Gap
- RbNdTa₂O₇: 4.54 eV
- RbV₃Sb₅: 0 eV
- Rb₂ZrCl₄Br₂: 3.78 eV
- RbIO₃: 4.0 eV
- Rb₆(PS₅)(P₂S₁₀): 2.3 eV
- Rb₂PtI₆: 1.33 eV